Experimental results

## Ti3Sn (P63/mmc, 723 K): Approximate solid solubility limit of Cu in Ti3Sn at 450 °C, in atomic per cent Cu, from the measured Cu-Sn-Ti isothermal section (the site Cu occupies is not stated)
Lab-measured results
value: 3 at.% Cu